Some typical values of the energy gap are 4.65 eV for lithium orthotantalate (Li3TaO4) and 4.4 eV for SrTa2O6 (orthorhombic).